The bandgap of NpOs2 is 0 eV, as it is metallic.

For BaO3Os, the bandgap is zero.

OsSbS exhibits a bandgap of around 1.2 eV.

AsHfOs is a metallic conductor, and has no bandgap.

OsB2 is a metal (E_g = 0 eV).

The conduction band of Ca2Os2O7 lies 0.24 eV above its valence band.